Band gap
- Ca₃Mn₂O₇: 1.29 eV
- Ca₂Si₅N₈: 4.96 eV
- Eu(CdSb)₂: 0.52 eV
- copper cadmium tin sulphide: 1.38 eV
- K₆CdTe₄: 2.51 eV
- Cd0.9716Zn0.0284Te: 1.53 eV